Q: What melting point has been measured for C4BrClN2S2 (Pnma, 5-layer polytype)?
A: 449 K.

Task: give the experimental result for BaBr2 (Pnma).
Answer: melting point 1130 K

Task: give the experimental result for Ba2Pb (Pnma).
Answer: melting point 1200 K

Task: give the experimental result for CdF2 (Fm-3m).
Answer: melting point 1350 K

Q: What melting point has been measured for Na0.93Li0.07Al0.89Fe0.07Mn0.06As0.99O4.07H0.07F0.90 (C2/c)?
A: 1050 K.

Q: What melting point has been measured for BeCl2 (Ibam)?
A: 688 K.

Task: give the experimental result for RbF (Fm-3m).
Answer: melting point 1070 K

Q: What melting point has been measured for ScB2 (P6/mmm)?
A: 2520 K.

Task: give the experimental result for KBr (Fm-3m).
Answer: melting point 1010 K

Q: What melting point has been measured for FeCo2Si (Fm-3m, polycrystal)?
A: 1520 K.

Q: What melting point has been measured for HfC (Fm-3m)?
A: 4260 K.

Task: give the experimental result for La3Ga5SiO14 (P321).
Answer: melting point 1740 K